| formula | unit cell, measured |
|---|---|
| BaSO4 (Pnma, powder) | a = 8.872 Å, b = 5.452 Å, c = 7.149 Å |
| EuMn2Sb2 (P-3m1) | a = 4.57 Å, c = 7.66 Å, 27.71 Å³ per atom |